When LiCoO2 (R-3m, powder, O3 layered alpha-NaFeO2 type, hexagonal setting, 295 K) is measured, the unit cell is a = 2.817 Å, c = 14.065 Å.